| Crystal | E_g (eV) |
|---|---|
| CuTe2Cl | 1.2 |
| Cs2SnCl5.6Br0.4 | 3.87 |
| Rb7Sb3Cl16 | 3.27 |
| Cs3Bi2Br6.75Cl2.25 | 2.67 |